Table 4. Band gap of some solids
Material	Eg (eV)
Cd0.245Hg0.755Te	0.14
LaCuOTe	2.31
Se0.5Te0.5	0.75
LiInTe₂	1.5